Tin dichloride's band gap is 3.9 eV.

Sn3Se5S ($E_g$ = 1.41 eV) is a semiconductor.

The valence and conduction bands of ditin trisulfide (Sn2S3) are separated by 1.1 eV.

The conduction band of Pb0.93Sn0.07Te lies around 0.16 eV above its valence band.

Rh4Sn13Sr3 is a metal, with no band gap.

Neodymium stannate ($E_g$ = 3.5 eV) is a wide-gap material.

Magnesium tin nitride (MgSnN2)'s band gap is approximately 2.3 eV.

The accepted value for the band gap of Cu2BaSnSeS3 is 1.8 eV.

The conduction band of K2Sn2S8 lies 2.16 eV above its valence band.

What is the band gap of K2BaSnS4? It is 3.09 eV.